| Compound | $E_g$ (eV) |
|---|---|
| NpPt3 | 0 |
| Pt3Te4 | 0 |